Ga2Te3
Energy gap: 1.1 eV

In4Te3
Energy gap: 0.48 eV

NiTe2
Energy gap: 0 eV

CuTeBr
Energy gap: 1.4 eV

Bi3Te
Energy gap: 0 eV

Sn1.03Te
Energy gap: 0.21 eV

PbBi2Te4
Energy gap: 0.2 eV

Ba2TeO
Energy gap: 2.93 eV

Bi1.5Sb0.5Te1.7Se1.3
Energy gap: 0.24 eV

TmTe
Energy gap: 0.3 eV